Table 7. Band gap of some solids
Material	$E_g$ (eV)
BiTeCl	0.7
Bi(SbTe2)3	0.17
BiCoO3	1.7
LiMgBi	0.4
GdFe2BiO6	1.8
Cs3Bi0.96Sb1.04Br9	2.47
Cs3Bi1.2Sb0.8Br9	2.47
Cu3BiS3	1.2
AgBiSe2	0.6
Ba2BiInSe5	1.4